The forbidden gap of Cd0.89Mn0.11Te is about 1.75 eV.

The forbidden gap of MnTa4S8 is 0 eV, as it is metallic.

The accepted value for the forbidden gap of Ca3Mn2O7 is around 1.29 eV.

Manganese(II) metavanadate (MnV2O6) is characterized by a forbidden gap of 1.31 eV.